Experimental results

Researchers measured Mg3.49Y0.01Sb2 (P-3m1, 298 to 723 K) and found that its linear thermal expansion coefficient is 24 10⁻⁶/K.
Researchers measured I (Cmce, along a, 293 K) and found that its linear thermal expansion coefficient is 86.5 10⁻⁶/K.
Researchers measured BaBPO5 (P3121, in the basal plane, 323 to 573 K) and found that its linear thermal expansion coefficient is 8.72 10⁻⁶/K.
Researchers measured Tb3Ga5O12 (Ia-3d, 298 to 773 K) and found that its linear thermal expansion coefficient is 8.48 10⁻⁶/K.
Researchers measured CsF (Fm-3m, 295 K) and found that its linear thermal expansion coefficient is 32 10⁻⁶/K.
Researchers measured Au (Fm-3m, face-centred cubic, 300 K) and found that its linear thermal expansion coefficient is 14.3 10⁻⁶/K.
Researchers measured PbSO4 (Pnma, along c, 300 K) and found that its linear thermal expansion coefficient is 12.3 10⁻⁶/K.
When Mo0.565V0.435 (Im-3m, 310 to 1273 K) is measured, the linear thermal expansion coefficient is 8.09 10⁻⁶/K.